Experimental results

compound, source, optical gap [eV]
"In2O3 (Ia-3, film, UV-visible transmission)", experimental, 3.68
"C28H18N2O2 (P21/c, film, UV-vis absorption edge)", experimental, 1.7
"AgSbTe2 (Fm-3m, infrared diffuse reflectance onset, 295 K)", experimental, 0.38
"P (Cmce, few layer, 5 layers, black phosphorus, 5 layers, photoluminescence, 300 K)", experimental, 0.69
"Sr2SiS4 (P21/m, roughly, the onset of absorption, at an unstated temperature, by diffuse reflectance, on a powder)", experimental, 4.35
"WTe0.12S1.88 (P-6m2, 1 layer, room-temperature photoluminescence)", experimental, 1.91
"NaInO2 (R-3m, from a Tauc plot, at an unstated temperature, by diffuse reflectance, on a powder)", experimental, 3.85
"Ga(IO3)3 (P63, at an unstated temperature, by optical measurement)", experimental, 3.94
"Ce2TeO2 (I4/mmm, roughly, at an unstated temperature, from a diffuse-reflectance Tauc plot, on a powder)", experimental, 2.1
"BiPO4 (P21/c, from a Tauc plot for an indirect gap, at an unstated temperature, by diffuse reflectance, on a powder)", experimental, 3.8
"MoSe2 (P63/mmc, monolayer, photoluminescence, 300 K)", experimental, 1.57
"Bi1.995Ca0.005Se3 (R-3m, onset of interband absorption in infrared transmittance, 295 K)", experimental, 0.25
"Sc0.995Eu0.005PO4 (I41/amd, extrapolated onset of VUV luminescence excitation spectrum, 300 K)", experimental, 7.12
"Cu2FeSnS4 (I-42m, at an unstated temperature, from a Tauc plot of absorbance, the lower of two powders, the other giving 1.39 eV)", experimental, 1.32
"YAl3(BO3)4 (R32, ultraviolet transmission cutoff)", experimental, 7.5
"In1.98Hf0.02O3 (Ia-3, film, optical transmission)", experimental, 3.85
"Cd0.95Cu0.05O (Fm-3m, film, Kubelka-Munk direct Tauc plot)", experimental, 2.28
"Sr0.975Nd0.025I2 (Pbca, free-exciton peak in synchrotron photoluminescence excitation spectrum, 8 K)", experimental, 5.52
"Cs4PbBr6 (R-3c, film, optical absorption)", experimental, 3.95
"RhI3 (C2/m, powder)", experimental, 1.2
"HgCl2 (Pnma, optical absorption edge, 300 K)", experimental, 4.45
"WS2 (P63/mmc, nanostructure, Tauc plot of measured transmittance)", experimental, 1.9
"WS2 (R3m, 3-layer polytype, nanostructure, 2 layers, photoluminescence)", experimental, 1.7
"CuH3C4IN (P-1, powder, diffuse reflectance)", experimental, 2.28